Band gap
- CsTi0.5W1.5O6: 3.5 eV
- NiWO₄: 2.97 eV